Laboratory data

[lab-measured] MnFe2Si (Fm-3m): Lowest Ge fraction x among the Fe2Mn(Si1-xGex) samples studied at which a hexagonal phase appears beside the cubic Heusler phase; the hexagonal share then grows with x until Fe2MnGe is purely hexagonal: value = 0.6 Ge fraction x on the Si site